LaMo6Se8 has an energy gap of 0 eV. It is a metal. The energy gap in cesium molybdenyl iodate (CsMoO3(IO3)) amounts to 3.1 eV. For NaBiMo1.5W0.5O8, Eg = 3.13 eV. Mo4Ru2Se8 (Eg = 1.3 eV) is a semiconductor.